Table 1. Bandgap of some solids
Material	Eg (eV)
Cu3TbS3	1.62
Tb4Ti(SeO)4	0.33
TbMn2O5	1.4
terbium dioxide (TbO2)	2.0
Tb4O4Se3	1.38
ThTc2	0
technetium	0
Mo0.5Tc0.5	0
Be22Tc	0
cadmium telluride	1.48